Laboratory data

By experiment, one obtains for Te2H2O3F4 (Fdd2) a unit cell of a = 11.634 Å, b = 20.931 Å, c = 4.761 Å, 13.17 Å³ per atom. By experiment, one obtains for C8H9NO (P-1, 153 K) a unit cell of 9.31 Å³ per atom.